Silver gallium germanium sulfide (AgGaGeS4) is a semiconductor whose band gap is about 2.8 eV. For AgSb0.3Bi2.7S5, $E_g$ = 0.6 eV. Cs2InP2S7 exhibits a band gap of around 3.24 eV. Dirhodium trisulfide is a semiconductor. Its band gap is approximately 0.8 eV. Ti3S is a metal, with no band gap. For AgInS2 (chalcopyrite), the band gap is 1.9 eV.